NbS2 (P63/mmc, powder) was studied experimentally, and its unit cell equals a = 3.32 Å, c = 11.97 Å.

EuGa3Cu (I4mm, 293 K) was studied experimentally, and its unit cell equals a = 4.259 Å, c = 10.69 Å, 19.39 Å³ per atom.

As measured, C13H6O4S5 (Cm, 293 K) is found to have a unit cell of 13.71 Å³ per atom.

As measured, URu2Si2 (I4/mmm, body-centred tetragonal, 4.2 K) is found to have a unit cell of a = 4.124 Å, c = 9.582 Å.

As measured, CdSb6S8I4 (P-1) is found to have a unit cell of 28.40 Å³ per atom.

AgGaO2 (R-3m, 3-layer polytype, powder) was studied experimentally, and its unit cell equals a = 2.991 Å, c = 18.555 Å.

Sc5Co19P12 (P-62m) was studied experimentally, and its unit cell equals a = 12.124 Å, c = 3.633 Å.

As measured, KSrScSi2O7 (P21/c) is found to have a unit cell of 13.09 Å³ per atom.

As measured, SbO2 (Pna21) is found to have a unit cell of a = 5.456 Å, b = 4.814 Å, c = 11.787 Å, 12.90 Å³ per atom.

As measured, GdHSe (P-6m2) is found to have a unit cell of a = 3.88 Å.

KErSe2 (R-3m, powder, 300 K) was studied experimentally, and its unit cell equals c = 22.766 Å.

FeV2S4 (C2/m, powder) was studied experimentally, and its unit cell equals c = 5.853 Å.

As measured, Cs3V2Br9 (P63/mmc, 296 K) is found to have a unit cell of a = 7.547 Å, c = 18.83 Å.

Cs2NaFeF6 (R-3m) was studied experimentally, and its unit cell equals a = 6.281 Å, c = 30.532 Å, 17.39 Å³ per atom.

As measured, KAs (P212121, 293 K) is found to have a unit cell of a = 6.425 Å, b = 6.681 Å, c = 11.602 Å, 31.13 Å³ per atom.

As measured, Cs2FeH12S2O14 (P21/c, 293 K) is found to have a unit cell of 11.87 Å³ per atom.